MoO3 is a semiconductor whose bandgap is approximately 3.0 eV.

What is the bandgap of Mo3Al2C? It has none, as it is a metal.

TmMo6Se8 is a metal ($E_g$ = 0 eV).

What is the bandgap of Mo2Re? It has none, as it is a metal.

ZnMoO4 is a wide-gap material with a bandgap of 3.22 eV.

For MoP2, the bandgap is zero.